The band gap of HoFe0.5Cr0.5O3 is 1.94 eV. What is the band gap of FeCo? It has none, as it is a metal. Li2CoSn3S8 is a semiconductor with a band gap of 1.36 eV. Co(SbO3)2 exhibits a band gap of 1.82 eV. ZrCo2Zn20 has a band gap of 0 eV. It is a metal. CoLa3 is a metal (E_g = 0 eV).